What is the bandgap of copper zinc silicon selenide (Cu2ZnSiSe4)? It is around 2.2 eV.

Zinc arsenide (Zn3As2) (E_g = 0.93 eV) is a semiconductor.

Consider ZnCr2Se4, which has a bandgap of 1.28 eV.

CeZn3P3 is a narrow-gap material whose bandgap is approximately 0.37 eV.

The conduction band of Na6ZnS4 lies 3.47 eV above its valence band.

The conduction band of Cu2.09Zn1.06Ge0.95Se4 lies 1.31 eV above its valence band.